Band gap
- Cs1.96K0.04AgBiBr6: 1.75 eV
- K2Ti4O9: 3.54 eV